| Compound | Eg (eV) |
|---|---|
| RbCu2VS4 | 1.45 |
| ZnS0.5Te0.5 | 2.36 |
| boron monosulfide (BS) | 3.1 |
| C18H14N2O2S2 | 2.46 |
| Sr2FeGe2S6O | 2.24 |
| Cu3AsS4 | 1.24 |